Measurements on BaYb2NiO5 (Pnma) yield a unit cell of a = 12.158 Å, b = 5.642 Å, c = 6.955 Å, 13.25 Å³ per atom.
Measurements on RbFeS2 (C2/c, powder, 295 K) yield a unit cell of a = 7.234 Å, b = 11.739 Å, c = 5.441 Å.
Measurements on CoIn2 (C2/c) yield a unit cell of a = 9.337 Å, b = 5.269 Å, c = 10.008 Å.
By experiment, one obtains for MnC4N6 (Pnnm, 123 K) a unit cell of a = 6.113 Å, b = 7.272 Å, c = 7.556 Å, 15.27 Å³ per atom.
By experiment, one obtains for Eu2SiO5 (P21/c) a unit cell of a = 9.142 Å, b = 7.054 Å, c = 6.79 Å.
By experiment, one obtains for H11PbC6N2Cl3 (P212121, 293 K) a unit cell of a = 8.127 Å, b = 9.192 Å, c = 14.838 Å, 12.05 Å³ per atom.
By experiment, one obtains for H6C5N4O (P21/c, 100 K) a unit cell of 9.28 Å³ per atom.
By experiment, one obtains for TmOCl (P4/nmm, powder) a unit cell of a = 3.865 Å, c = 6.571 Å.
Measurements on ScRhGe (P-62m) yield a unit cell of a = 6.672 Å, c = 3.794 Å.
By experiment, one obtains for C8H10FeO4 (P-1, 298 K) a unit cell of 9.39 Å³ per atom.
Measurements on Cr1.64Mn0.36GaC (P63/mmc) yield a unit cell of a = 2.894 Å, c = 12.61 Å.
Measurements on Ni0.975In0.025 (Fm-3m) yield a unit cell of a = 3.549 Å.